The forbidden gap is 2.25 eV for Al0.25Ga0.25In0.5P, 0.64 eV for Ca₅In₂Sb₆, 2.71 eV for InI₃ (P21/c), 2.73 eV for InGaS₃, 2.2 eV for TlInS₂ and 1.8 eV for InSb₂S₄Cl.